Ca2CdTeO6 (E_g = 3.9 eV) is a wide-gap material. Cadmium metasilicate has a 5.1 eV band gap. With a band gap of approximately 2.47 eV, CsCdSmSe3 is a semiconductor. Rb2CdP2Se6 is a semiconductor with a band gap of about 2.58 eV. Consider Cd0.95Be0.05Te, which has a band gap of 1.64 eV. CdS (wurtzite) has a wider band gap (2.42 eV) than CdEr2S4 (1.8 eV). Consider caesium cadmium chloride, which has a band gap of about 4.75 eV. The valence and conduction bands of Ba2CdTeO6 are separated by 3.3 eV. CdTl2SnSe4 is a semiconductor whose band gap is approximately 1.39 eV.